The conduction band of strontium tantalum oxynitride (SrTaO2N) lies around 2.1 eV above its valence band. The band gap of zinc iodate (Zn(IO3)2) is around 3.9 eV. Consider Al23O27N5, which has a band gap of 6.2 eV. What is the band gap of Nd2SO2? It is around 4.28 eV. Te2P2O9 is a wide-gap material. Its band gap is around 4.3 eV. Calcium pyroniobate is a wide-gap material with a band gap of approximately 4.3 eV.